Ba0.5Sr0.5Nb2O6 is a wide-gap material whose gap is 3.4 eV.

Consider CoTeO4, which has a gap of 2.42 eV.

With a gap of around 0.2 eV, NdNiO3 is a narrow-gap material.

GeO2 (rutile) (Eg = 4.68 eV) is a wide-gap material.

C7H8N2O2 (Eg = 2.49 eV) is a semiconductor.

Consider SnO, which has a gap of 0.7 eV.

The valence and conduction bands of Bi4O7 are separated by 1.82 eV.

CuNb3O8 has a gap of about 1.3 eV.

Take the gap of K4Ce2Ta10O30 to be 2.3 eV.

CrNbO4 (Eg = 2.39 eV) is a semiconductor.